| Material | Eg (eV) |
|---|---|
| Ba2As2S4.8Se0.2 | 1.92 |
| BaSF | 2.7 |
| Ba2MnO2Ag1.86Se2 | 1.18 |
| Ba2CdTeO6 | 3.3 |